compound, source, plasma energy [eV]
"TaNiTe5 (Cmcm, along a)", lab-measured, 3.97
"PdCoO2 (R-3m, along c, at room temperature, from a fit to reflectance spectra, on a single crystal)", lab-measured, 0.285
"ZrN (Fm-3m, film)", lab-measured, 8.08
"Ti0.53Sc0.47N (Fm-3m, film)", lab-measured, 5.65
"Ti0.70Sc0.30N (Fm-3m, film)", lab-measured, 6.48
"HfN (Fm-3m, film, 295 K)", lab-measured, 8.01
"NbSe2 (P63/mmc, along c, from the integrated optical conductivity, on a single crystal)", lab-measured, 1.21
"Te2Pd (P-3m1, roughly, in the basal plane, at a low temperature, from the optical conductivity's spectral weight, on a single crystal)", lab-measured, 4.5
"Pd2Si (P-62m, film)", lab-measured, 3.63
"Mo (Im-3m, by Drude fit to optical constants)", lab-measured, 7.46
MnSi (P213), lab-measured, 2.3
"FeSe (P4/nmm, film, in the basal plane, 300 K)", lab-measured, 1.36
"GdCuAl3 (I4mm, in the basal plane, 13 K)", lab-measured, 3.31
"CuS (P63/mmc, nanostructure)", lab-measured, 4.5
"CuS (P63/mmc, nanostructure)", lab-measured, 4.02